The bandgap is 21.58 eV for Ne, 0.49 eV for HfNiSn, 2.2 eV for NiNb2O6, 0 eV for Y2Ni7, 1.47 eV for CsNiI3, 0.2 eV for NdNiO3, 2.2 eV for NiMoO4 (C2/m), 0 eV for SrNiSn3, 0 eV for CeNi2B2C and 0 eV for MoNiP.